formula	order-disorder temperature (measured) [K]
ZnCu (Pm-3m)	741
AgBiSe2 (R-3m, at the transition to the cubic phase)	580